For ZnSc2S2.8Se1.2, the forbidden gap is about 1.83 eV. With a forbidden gap of approximately 2.42 eV, RbEr2AsS7 is a semiconductor. For nickel antimonide sulfide (NiSbS), the forbidden gap is zero. The valence and conduction bands of Zn5In2S8 are separated by about 2.84 eV. CsBiGeS4 is characterized by a forbidden gap of 2.28 eV. It takes approximately 1.55 eV to lift an electron across the forbidden gap of Rb2Hg6S7.